ZrS2 has a band gap of around 1.68 eV. BaHf0.64Zr0.36S3 is a semiconductor with a band gap of about 1.96 eV. The band gap of Pd2ZrAl is 0 eV, as it is metallic. It takes 1.1 eV to lift an electron across the band gap of ZrSe3. It takes 6.5 eV to lift an electron across the band gap of ZrSiO4. For Ba4Hf1.056Zr2.944S12, the band gap is about 1.88 eV.